Table 8. Band gap of some solids
Material	$E_g$ (eV)
KAg3Se2	1.0
SbSeBr	1.84
BaGa2SiSe6	2.88
CuSe2Cl	1.45
EuAgSeF	2.11
Cu1.93Zn0.98Si1.03Se4	2.22
Sr1.3Pb0.7GeSe4	1.65
CsInSn2Se6	1.78
Cu1.1Al0.9Se1.9	2.61
CuAuSe4	0.52